Ni12P5 has an energy gap of 0 eV. It is a metal. What is the energy gap of MgNi3C? It has none, as it is a metal. What is the energy gap of Cu0.8Ni0.2? It has none, as it is a metal. Ce7Ni3 has an energy gap of 0 eV. It is a metal.